Reported measurements

compound, source, value [Mrad/s]
"In7Pt3 (Im-3m, polycrystal, 312 K): Fundamental nuclear quadrupole interaction frequency (magnitude; a measure of the local electric field gradient, which is axially symmetric) at a trace 111Cd atom (spin 5/2 level) replacing In on the 12d site of In7Pt3, the site with 3 atoms per formula unit, at 39 °C", lab-measured, 301.6
"Hf2Rh (Fd-3m, 295 K): Nuclear quadrupole interaction frequency omega_Q (magnitude, proportional to the local electric field gradient) at trace 181Ta impurity atoms in Hf2Rh at room temperature, for the lower-frequency of the measured Ta environments", lab-measured, 58